Hg2Mg is a metal (Eg = 0 eV). Another example is Cs2Hg6S7, with a band gap of around 1.63 eV. With a band gap of 2.49 eV, BaHgGeSe4 is a semiconductor. Another example is Hg3Se2Cl2, with a band gap of 3.2 eV. Cu2HgSnS4 has a 0.9 eV band gap. The band gap in Rb2Hg6S7 amounts to 1.55 eV. Consider KHgSb, which has a band gap of 0.2 eV. TlHgCl3 is a semiconductor with a band gap of approximately 2.74 eV. Cs2HgGe3S8 exhibits a band gap of approximately 3.27 eV. SrHfO3 possesses a band gap of around 6.1 eV.